Laboratory data

formula, source, electron–phonon coupling constant
"La(GaPd)2 (Cmme, McMillan)", lab-measured, 0.57
"Nb20.4Ru5.7Ge3.9 (P42/mnm, sigma phase (CrFe type), McMillan)", lab-measured, 0.49
"Cu0.03TaS2 (P63/mmc, doped, 2H, Cu-intercalated, McMillan)", lab-measured, 0.68
"Nb0.6Mo0.4 (Im-3m, McMillan)", lab-measured, 0.399
"SrPb3 (P4/mmm, polycrystal, McMillan)", lab-measured, 0.62
"Bi2Pd3Se2 (C2/m, polycrystal, McMillan)", lab-measured, 0.49
"BiPt (P63/mmc, by McMillan's formula from the critical temperature, on a single crystal)", lab-measured, 0.526
"Nb3Sn (Pm-3n, tunnelling)", lab-measured, 1.6
"Nb0.8Ta0.2 (Im-3m, McMillan)", lab-measured, 0.77
"Ba0.89Ir4P12 (Im-3, ceramic, filled skutterudite, McMillan)", lab-measured, 0.62
"Th7Co3 (P63mc, polycrystal, McMillan)", lab-measured, 0.56
"Ti0.1867Hf0.1867Ta0.1867Nb0.44 (Im-3m, McMillan)", lab-measured, 0.83
"LiBi (P4/mmm, McMillan)", lab-measured, 0.66
"TlBi2 (P6/mmm, tunnelling)", lab-measured, 1.63
"La3Pd4Ge4 (Immm, polycrystal, McMillan)", lab-measured, 0.55
"La7Ir3 (P63mc, polycrystal, McMillan)", lab-measured, 0.61
"Nb0.85Hf0.15 (Im-3m, McMillan)", lab-measured, 0.89
"Nb0.85Ti0.15 (Im-3m, McMillan)", lab-measured, 0.83
"Mo2C0.89N0.11 (Pbcn, McMillan)", lab-measured, 0.61
"Nb0.58Mo0.42 (Im-3m, McMillan)", lab-measured, 0.376
"LaPdSi3 (I4mm, polycrystal, McMillan)", lab-measured, 0.51
"In (I4/mmm, tunnelling)", lab-measured, 0.805
"LaRu4As12 (Im-3, McMillan)", lab-measured, 0.86
"Pd17Se15 (Pm-3m, by McMillan's formula from the critical temperature, on a polycrystal)", lab-measured, 0.54